Experiment gives LaNi5 (P6/mmm) a unit cell of a = 5.02 Å, c = 3.99 Å.
Experiment gives ZrFeSi (Pnma, powder) a unit cell of a = 6.41 Å.
Experiments find that ZnH12S2O12 (P-1) has a unit cell of 10.7 Å³ per atom.
Experiments find that Y3ReB7 (Cmcm) has a unit cell of a = 3.52 Å, b = 15.8 Å, c = 9.37 Å, 11.9 Å³ per atom.
Experiments find that ScUS3 (Cmcm, 100 K) has a unit cell of a = 3.75 Å, b = 12.11 Å, c = 9.18 Å.
Experiments find that Ba2NiWO6 (Fm-3m) has a unit cell of a = 8.07 Å, 13.1 Å³ per atom.
Experiment gives Rb2CuCl4 (Cmce) a unit cell of a = 15.53 Å, b = 7.2 Å, c = 7.19 Å, 28.7 Å³ per atom.
Experiment gives Ag3Sn (P63/mmc) a unit cell of c = 4.78 Å.
Experiments find that Cu3SbS4 (I-42m, powder) has a unit cell of a = 5.39 Å, c = 10.75 Å.
Experiments find that La3Se4 (I-43d) has a unit cell of a = 9.06 Å, 26.6 Å³ per atom.
Experiments find that Bi4Pb7Se13 (C2/m, 100 K) has a unit cell of 28.4 Å³ per atom.
Experiment gives ScAgAl (P63/mmc) a unit cell of a = 5.4 Å.
Experiment gives H9C3N5Cl2 (P-1, 293 K) a unit cell of 10.6 Å³ per atom.
Experiments find that MgZn(FeO2)4 (Fd-3m) has a unit cell of a = 8.41 Å.
Experiments find that C26H28N4O2 (P21/c, 243 K) has a unit cell of a = 6.19 Å.
Experiments find that CuInSe0.5S1.5 (I-42d) has a unit cell of a = 5.59 Å.
Experiments find that C4H8PO3N3 (P21, 273 K) has a unit cell of 9.8 Å³ per atom.
Experiment gives Y8H15C3ClO25 (P63, 296 K) a unit cell of a = 9.51 Å, c = 14.67 Å, 11.0 Å³ per atom.
Experiment gives SrCo2Ru4O11 (P63/mmc, powder, hexagonal R-type ferrite structure, 300 K) a unit cell of a = 5.81 Å, c = 13.26 Å.
Experiment gives H6C4S2N2O (P-1, 296 K) a unit cell of 12.0 Å³ per atom.
Experiment gives C7H5N2O2 (P-1, 298 K) a unit cell of 10.5 Å³ per atom.
Experiment gives NaNbO3 (R3c, 84 K) a unit cell of a = 5.49 Å, c = 13.73 Å, 11.9 Å³ per atom.
Experiments find that Cs2Pu(Cl2O)2 (C2/m, 141 K) has a unit cell of a = 11.95 Å, b = 7.73 Å, c = 5.79 Å.
Experiment gives CuRh2Se1.2Te2.8 (P-3m1, layered trigonal, Cu between layers, 300 K) a unit cell of a = 3.83 Å.
Experiments find that RbI (Fm-3m, 298 K) has a unit cell of a = 7.34 Å.
Experiment gives C8H6N2S6 (P21/c, 150 K) a unit cell of a = 4.05 Å, b = 9.99 Å, c = 14.86 Å.
Experiments find that MoO2 (P21/c, powder, monoclinic) has a unit cell of a = 5.62 Å, b = 4.87 Å, c = 5.64 Å.
Experiments find that K2SeO4 (Pnma) has a unit cell of a = 7.66 Å, b = 6 Å, c = 10.47 Å, 17.2 Å³ per atom.
Experiment gives NiO6N8H12 (P-3c1, 150 K) a unit cell of a = 8.12 Å, c = 7.53 Å, 8.0 Å³ per atom.
Experiment gives Mn2BiO5 (Pbam) a unit cell of a = 7.54 Å, b = 8.53 Å, c = 5.77 Å, 11.6 Å³ per atom.
Experiments find that Eu0.778Ba0.222O (Fm-3m, rock salt) has a unit cell of a = 5.23 Å.
Experiment gives AgBiTe2 (Fm-3m) a unit cell of a = 6.16 Å.